Experimental results

Q: What unit cell has been measured for NiCrO4 (Cmcm, powder)?
A: a = 5.48 Å, b = 8.22 Å.

Task: give the experimental result for SmRu2Si2 (I4/mmm).
Answer: unit cell a = 4.17 Å, c = 9.66 Å

Q: What unit cell has been measured for NiTe2 (P-3m1)?
A: c = 5.26 Å.

Q: What unit cell has been measured for Ce2P2AuO (C2/m, 293 K)?
A: 20.2 Å³ per atom.